Table 8. Forbidden gap of some solids
Material	$E_g$ (eV)
Cu3TiO4	2.15
CNTSe (Cu2NiSnSe4)	1.1
Sr2ScO3CuSe	2.95
samarium copper oxide (Sm2CuO4)	1.2